Table 4. Band gap of some solids
Material	Eg (eV)
Cu₃YSe₃	0.88
La₂Mn₂Se₂O₃	1.38